Band gap
- K₂Zn₃S₄: 3.7 eV
- SnS1.25Se0.75: 1.71 eV